For EuErCuSe3, the band gap is about 1.79 eV. EuCu5 has a band gap of 0 eV. It is a metal. Take the band gap of CuFeO2 to be 1.5 eV. What is the band gap of CeMg2Cu9? It has none, as it is a metal. Ca3Cu2O4Cl2's band gap is approximately 1.4 eV. For CuP2, E_g = 1.55 eV. It takes 1.3 eV to lift an electron across the band gap of CuNb3O8. Another example is MgCu2O3, with a band gap of about 1.0 eV. CsHfCuS3 possesses a band gap of 1.7 eV. It takes approximately 1.55 eV to lift an electron across the band gap of EuCu2SnSe4.